{"formula": "Sb2S3 (Pnma): Solid-solution limit of As in stibnite: largest x reached in (Sb1-xAsx)2S3 crystallised hydrothermally at 250-400 °C and 1000 kg/cm2", "source": "measured", "value [As fraction x of the cation sites]": 0.24}